Table 1. Band gap of some solids
Material	$E_g$ (eV)
BiSeI	1.32
K0.5Bi0.5TiO3	3.01
Ag2BiO3	1.25
Bi2ClIO2	1.86